| Compound | Bandgap (eV) |
|---|---|
| Ti2Rh | 0 |
| Ti75Ta25 | 0 |
| La4Ti3O12 | 3.9 |
| Na2La2Ti3O10 | 3.5 |
| PtTi3 | 0 |
| Co0.3333TiS2 | 0 |
| CaTiO3 | 3.5 |
| Ni0.3333TiS2 | 0 |
| Sr0.97La0.03TiO3 | 3.12 |
| BaTi2O5 | 3.4 |